Table 8. Band-gap energy of some solids
Material	E_g (eV)
B4Rh4Th	0
RhTh	0
B2Ru3Th	0
ThSi2	0
ThSO	2.22
ThPd2B2C	0